For PdTe, the forbidden gap is zero.

What is the forbidden gap of Ce₃PdIn₁₁? It has none, as it is a metal.